Going from SrFBiS2 to K2Ag2SnS4, the band gap rises from 1.07 eV to 2.66 eV.

BaSr2Sc2Cu2S2O5 exhibits a band gap of 3.21 eV.

NiS's band gap is 0.15 eV.

NiTa3S6 is metallic, so its band gap is 0 eV.

What is the band gap of SrS? It is around 4.1 eV.

The conduction band of Li2CdSnS4 lies approximately 3.26 eV above its valence band.

The band gap of LaTmS3 is about 1.6 eV.

BaHf0.057Zr0.943S3 ($E_g$ = 1.87 eV) is a semiconductor.

Another example is Cd4SiS6, with a band gap of 2.75 eV.